Experimental results

[measured] CeRhAs (Pnma, powder, 250 K): change of lattice constant c with hydrostatic pressure, up to 2.5 GPa: value = 0.0093 A/GPa